CsCuCe₂S₆'s band gap is 2.0 eV. InCuSeS (E_g = 1.2 eV) is a semiconductor. The band gap in Cu₃SbSe₄ amounts to 0.31 eV. What is the band gap of YbCu₂Si₂? It has none, as it is a metal. LaCu₆ is metallic, so its band gap is 0 eV. Mg₂Cu has a band gap of 0 eV. It is a metal. It takes about 2.61 eV to lift an electron across the band gap of Cu1.1Al0.9Se1.9. The band gap of CuIn2Se3.5 is 1.22 eV. Cu₃AsSe₄ (I-42m) is a semiconductor whose band gap is about 0.88 eV. YMg₂Cu₉ is a metal (E_g = 0 eV).